GaCuO2 (Pna21) is a semiconductor. Its bandgap is approximately 1.47 eV. With a bandgap of 1.91 eV, GaAs0.6P0.4 is a semiconductor. Gd3Ga3Al2O12 is characterized by a bandgap of about 5.96 eV. Take the bandgap of Al0.25Ga0.25In0.5P to be around 2.25 eV.